The bandgap is 0.18 eV for Al2(FeSi)3 and 0.9 eV for FeSe2.